The conduction band of Cu1.10Ga1.09Ge0.91S4 lies approximately 2.49 eV above its valence band.

LaNi₂Ge₂ is a metal (E_g = 0 eV).

Gd₂Ti₂O₇ exhibits a gap of 3.5 eV.

Gd₃Al₅O₁₂'s gap is approximately 5.87 eV.

The gap is 4.93 eV in GdNbO₄, against 0.08 eV in GdPdBi.